| Compound | $E_g$ (eV) |
|---|---|
| dizirconium silicide (Zr₂Si) | 0 |
| Zr₅Ge₃ | 0 |
| GaZr₂ | 0 |
| BaHf0.057Zr0.943S3 | 1.87 |